| Material | Eg (eV) |
|---|---|
| Cs2ZnGe3Se8 | 2.31 |
| Ba3GeS5 | 3.0 |
| Cu0.645Ga0.615Ge0.38S2 | 2.28 |
| Pb2GeS4 | 2.29 |
| CsLaGeS4 | 3.6 |
| Cu2ZnGeS4 (orthorhombic) | 2.1 |